Ge0.825Sn0.175 is a narrow-gap material whose band gap is 0.38 eV.

Y2Rh3Sn5 is a metal ($E_g$ = 0 eV).

The band gap of CoSn is 0 eV, as it is metallic.

Cu2ZnSn0.1Ge0.9S4 has a 2.2 eV band gap.

With a band gap of approximately 4.5 eV, BaZr0.8Sn0.2O3 is a wide-gap material.

The band gap of Pb0.93Sn0.07Te is approximately 0.16 eV.

Sn3N4 is known to have a band gap of 1.55 eV.

It takes 2.0 eV to lift an electron across the band gap of SnIn4S8.

ErPd2Sn is metallic, so its band gap is 0 eV.

For Sn(IO3)4, $E_g$ = 3.96 eV.